Ag₂Mo₃Te₃O₁₆ is a semiconductor with a bandgap of about 2.85 eV.

Silver gallium germanium sulfide exhibits a bandgap of about 2.8 eV.

Silver chromium dioxide is a semiconductor whose bandgap is 1.68 eV.

Ag₆PS₅Cl has a bandgap of around 2.01 eV.

Ag₈GeTe₆ and Ag₃CuS₂ have bandgaps of 0.43 and 1.05 eV, respectively.